Experimental results

| formula | value [1], experimental |
|---|---|
| W (Im-3m, body-centred cubic): B0' from static compression to 200 GPa | 4.53 |
| Co (Fm-3m): Pressure derivative K' = dK/dP of the bulk modulus of fcc Co at zero pressure (positive: it stiffens under compression), from a third-order Birch-Murnaghan fit with thermal and magnetic corrections to P-V-T data up to 57 GPa and 2400 K, with V0 fixed at 6.753 cm3/mol and K0 = 196 GPa; uncertainty 0.2 | 4.7 |
| ThGeO4 (I41/a, powder, scheelite, 300 K): B0' from third-order Birch-Murnaghan fit | 4.7 |
| MnZn3 (Pm-3m, 100 K): Axial ratio c/a at 100 K of Cu3Au-type MnZn3 with 27 at.% Mn, below its 150 K susceptibility maximum, in the state later shown to be antiferromagnetic (c/a is 1 in the cubic paramagnetic state, so c becomes shorter than a) | 0.95 |